It takes 3.43 eV to lift an electron across the band gap of LiMgVO4. The conduction band of divanadium trioxide (V2O3) lies about 0.6 eV above its valence band.